The valence and conduction bands of Ni(HO)2 are separated by approximately 3.5 eV. K2V3O8 has a gap of 0.5 eV. The valence and conduction bands of CaMnGe2O6 are separated by approximately 3.44 eV. C8H22N2OBi2I8 is a semiconductor. Its gap is 1.91 eV.